The accepted value for the band gap of BaFe2(PO4)2 is about 1.5 eV. KH2PO4 is an insulator with a band gap of 7.0 eV. The conduction band of Ni(HO)2 lies 3.5 eV above its valence band. Lu0.5Nd0.5VO4 has a band gap of around 3.65 eV. What is the band gap of Ba3Y4O9? It is 5.59 eV. Going from SrCuO2 to Sr2WO5, the band gap rises from 1.42 eV to 4.0 eV. Ba3LaNb3O12 has a band gap of 4.07 eV. With a band gap of 4.6 eV, Gd2SO2 is a wide-gap material. For Pb2MoO5, the band gap is 4.25 eV.